Some typical values of the band gap are 1.5 eV for CrSBr, 0.27 eV for NiS2, 2.2 eV for BaCu3GaS4 and 0.94 eV for Sn4Se3S.